CoTa2 is a metallic conductor, and has no forbidden gap.

SrFe4Sb12 has a forbidden gap of 0 eV. It is a metal.

SrBiClO2 is a wide-gap material with a forbidden gap of 3.5 eV.

With a forbidden gap of 3.12 eV, Ba2SrSc2Cu2S2O5 is a wide-gap material.